Table 1. Bandgap of some solids
Material	Eg (eV)
KCdCO3F	5.11
La2TiZnO6	3.9
SrGeOSe2	3.16
Na2Ca2(CO3)3	6.05
GdFe2BiO6	1.8
SrBi2Ta2O9	4.0
CuCrO2	3.2
BiZn2VO6	2.4
Li2B4O7	10.1
Pb2Nb2Se4O15	3.15